The energy gap of CsPbBr₂Cl is approximately 2.57 eV.

Eg(Pb₂Nb₂Se₄O₁₅) = 3.15 eV.

Consider PbO (tetragonal), which has an energy gap of 1.9 eV.

Lead hexaferrite possesses an energy gap of about 2.3 eV.

Eg(Cs₄PbI₆) = 3.38 eV.

The accepted value for the energy gap of Pb0.8Sn0.2S is 1.22 eV.